Measurements on Sr2Ru0.91Ir0.09O4 (I4/mmm, 100 K) yield a unit cell of a = 3.867 Å, c = 12.733 Å.
By experiment, one obtains for LuSi2 (P6/mmm) a unit cell of a = 3.75 Å, c = 4.05 Å, 16.44 Å³ per atom.
Measurements on TlAsF6 (R-3, 200 K) yield a unit cell of a = 7.508 Å, c = 7.674 Å.
Measurements on Mn3Cr2Ge3O12 (Ia-3d, 293 K) yield a unit cell of a = 12 Å, 10.80 Å³ per atom.
Measurements on Li4CrSbO6 (C2/c, 298 K) yield a unit cell of a = 5.124 Å, b = 8.845 Å, c = 9.798 Å.
By experiment, one obtains for CuTi1.1Sn0.9S4 (Fd-3m, 300 K) a unit cell of a = 10.196 Å.
Measurements on LaAu0.913Sb2 (P4/nmm) yield a unit cell of a = 4.447 Å, c = 10.348 Å.
Measurements on AgBiS2 (Fm-3m) yield a unit cell of a = 5.667 Å.
Measurements on ZrSi2 (Cmcm, powder) yield a unit cell of a = 3.697 Å, b = 14.74 Å, c = 3.666 Å.
By experiment, one obtains for BaTi0.96W0.04O3 (P4mm) a unit cell of a = 4 Å, c = 4.021 Å.
Measurements on CaTiSiO5 (C2/c) yield a unit cell of 11.45 Å³ per atom.
Measurements on SnTe (Fm-3m, powder) yield a unit cell of a = 6.316 Å.
By experiment, one obtains for CoC2S2N2 (C2/m, 300 K) a unit cell of 16.72 Å³ per atom.
By experiment, one obtains for CrH10C2N2Cl2O3 (P21/c, 293 K) a unit cell of 10.71 Å³ per atom.
Measurements on Sr3TeO6 (P-1, 296 K) yield a unit cell of 14.36 Å³ per atom.
Measurements on CsMnCl3 (R-3m) yield a unit cell of a = 7.29 Å, c = 27.317 Å, 27.94 Å³ per atom.
By experiment, one obtains for C6H4NBr2Cl (Pnma, 293 K) a unit cell of a = 14.839 Å, b = 7.039 Å, c = 7.974 Å, 14.87 Å³ per atom.
By experiment, one obtains for Zr3Cu4Si6 (I4/mmm) a unit cell of a = 3.738 Å, c = 28.223 Å, 15.17 Å³ per atom.
By experiment, one obtains for Sr2InO3CuS (P4/nmm, powder) a unit cell of c = 15.528 Å.
By experiment, one obtains for C16H16CuN2O10 (P-1, 296 K) a unit cell of 10.16 Å³ per atom.
By experiment, one obtains for YbGa4 (I4/mmm) a unit cell of a = 4.36 Å, c = 10.56 Å, 20.07 Å³ per atom.
By experiment, one obtains for Si3N4 (P63/m) a unit cell of a = 7.607 Å, c = 2.911 Å.
Measurements on Cs2ThMo3O12 (Pnnm, 293 K) yield a unit cell of a = 5.257 Å, b = 9.734 Å, c = 26.847 Å, 19.08 Å³ per atom.
By experiment, one obtains for Al2Cu2Bi2S3Cl8 (P63/m) a unit cell of a = 6.587 Å, c = 22.655 Å.
By experiment, one obtains for H8SN2O4 (Pna21, 180 K) a unit cell of a = 7.837 Å, b = 10.61 Å, c = 5.967 Å, 8.27 Å³ per atom.
By experiment, one obtains for Ca5P3O12F (P63/m) a unit cell of a = 9.372 Å, c = 6.883 Å, 12.47 Å³ per atom.
Measurements on NdCoO3 (Pnma, powder, orthorhombic perovskite, Pbnm setting, 300 K) yield a unit cell of a = 5.348 Å, b = 5.332 Å, c = 7.551 Å.
By experiment, one obtains for Ce2In8Rh (P4/mmm, 298 K) a unit cell of a = 4.667 Å, c = 12.247 Å, 24.25 Å³ per atom.
Measurements on Sc2MnS4 (Fd-3m, powder, 295 K) yield a unit cell of a = 10.621 Å.
By experiment, one obtains for NiBi3 (Pnma, powder, orthorhombic CaLiSi2-type, Pnma setting) a unit cell of a = 8.884 Å, b = 4.097 Å, c = 11.49 Å.
Measurements on NdCoSi (P4/nmm, powder) yield a unit cell of a = 4.026 Å, c = 6.935 Å.
By experiment, one obtains for NaAuSe2 (P21/c) a unit cell of b = 8.374 Å.